Researchers measured VPtGe (Pnma, powder) and found that its unit cell is a = 6.117 Å, b = 3.95 Å, c = 7.435 Å.
When LaCrO2.72N0.28 (Pnma) is measured, the unit cell is b = 7.768 Å.
Researchers measured C7H7BrO (P21, 295 K) and found that its unit cell is 11.15 Å³ per atom.
Researchers measured CsPH3O4F (Pbca) and found that its unit cell is a = 7.859 Å, b = 9.515 Å, c = 14.744 Å, 13.78 Å³ per atom.
Researchers measured VAs2 (C2/m) and found that its unit cell is c = 7.481 Å.
When KTbS2 (R-3m, 295 K) is measured, the unit cell is a = 4.052 Å, c = 21.885 Å, 25.94 Å³ per atom.
Researchers measured YbAgSn (P-6m2, polycrystal) and found that its unit cell is a = 4.793 Å, c = 10.893 Å.
Researchers measured C3H5O2N3 (P-1, 293 K) and found that its unit cell is 9.09 Å³ per atom.
When Ni3P2O8 (P21/c) is measured, the unit cell is 10.65 Å³ per atom.
When CuAsPbS3 (Pmn21) is measured, the unit cell is a = 7.636 Å, b = 8.081 Å, c = 8.747 Å, 22.49 Å³ per atom.
When C4H6O2S2 (P-1, 153 K) is measured, the unit cell is a = 5.291 Å, b = 5.784 Å, c = 10.625 Å.
When H5C6SeBr (Cc, 203 K) is measured, the unit cell is 12.86 Å³ per atom.
When YNi3Al9 (R32, ordered ErNi3Al9 type, rhombohedral, hexagonal setting) is measured, the unit cell is a = 7.284 Å, c = 27.4 Å.
When Sr2P3Pd3 (Pmmm) is measured, the unit cell is a = 4.199 Å, b = 4.212 Å, c = 34.227 Å, 18.92 Å³ per atom.
Researchers measured CH(NH2)2Pb0.25Sn0.75I3 (P4/mbm, tetragonal perovskite (beta), 200 K) and found that its unit cell is a = 8.88 Å, c = 6.279 Å.
Researchers measured CaFeF5 (P21/c) and found that its unit cell is 14.11 Å³ per atom.